Some typical values of the energy gap are 2.13 eV for Ba₅In₄Te₄S₇, 2.07 eV for La₄InSbS₉, 0 eV for hafnium indium carbide and 4.43 eV for indium digermanate (In₂Ge₂O₇).